| Compound | E_g (eV) |
|---|---|
| NaInSnS₄ | 2.4 |
| InSn | 0 |
| NaIn0.9Fe0.1O2 | 2.8 |
| CeNiIn₄ | 0 |
| Ca₅In₂Sb₆ | 0.64 |
| Bi₂InNbO₇ | 2.7 |